Table 3. Band gap of some solids
Material	Eg (eV)
K2La2Ti3O10	3.6
K2Na2Sn3S8	2.38
KP15	1.8
K3Sb (α)	1.1
KSnSb	0.54
KPb2Br5	4.12